| Crystal | E_g (eV) |
|---|---|
| In2Mo15Se19 | 0 |
| Zn2Mo3O8 | 1.9 |
| BaMoO4 | 4.43 |
| TmMo6Se8 | 0 |
| Fe2Mo3O8 | 1.0 |
| InMo6Se8 | 0 |